Bandgap
- NaBiO₃: 2.6 eV
- Co₂GeO₄: 3.16 eV